Measured properties

SiH12C2N6F6 (C2/m, 293 K) | lab-measured | unit cell 9.50 Å³ per atom
Fe1.5Mn1.5Sn0.9Sb0.1 (P63/mmc) | lab-measured | unit cell a = 5.531 Å, c = 4.418 Å
Eu2O3 (C2/m, powder) | lab-measured | unit cell a = 14.06 Å, b = 3.601 Å, c = 8.8 Å
RbGd2Ag3Te5 (Cmcm, 293 K) | lab-measured | unit cell a = 4.548 Å, b = 16.06 Å, c = 18.417 Å, 30.57 Å³ per atom
TiB2 (P6/mmm, polycrystal) | lab-measured | unit cell a = 3.027 Å, c = 3.23 Å
Na2MgH10S2O13 (P21/c) | lab-measured | unit cell 9.88 Å³ per atom
Dy2PdGe6 (Cmce, polycrystal) | lab-measured | unit cell a = 8.136 Å, b = 8.02 Å, c = 21.447 Å
K3NiO2 (P41212, powder, 303 K) | lab-measured | unit cell a = 6.034 Å, c = 14.062 Å